Forbidden gap
- Zn0.9Mn0.1Ga2Se4: 2.34 eV
- manganese telluride: 1.3 eV